NiMnSb is a metal (Eg = 0 eV).

What is the gap of SrOs4Sb12? It has none, as it is a metal.

The valence and conduction bands of BiSbYO4Cl are separated by 2.35 eV.

The gap of Sb2Os is 0.2 eV.

With a gap of approximately 1.35 eV, InSb2Se4Br is a semiconductor.

With a gap of approximately 1.82 eV, Co(SbO3)2 is a semiconductor.